composition & method & value [GPa/GPa] \\
\hline
Zr (P63/mmc, polycrystal): Pressure derivative K' = dK/dP of the bulk modulus of hcp Zr at zero pressure, from a third-order Birch-Murnaghan fit with K0 = 86.90 GPa (uncertainty 1.11; positive = stiffens under compression) & experiment & 2.63 \\
Mo2C (Pbcn, powder): First pressure derivative of the bulk modulus, dK/dP, from X-ray compression data with K0 = 307(5) GPa. Positive means the crystal stiffens as pressure rises; uncertainty 0.3 & experiment & 6.2 \\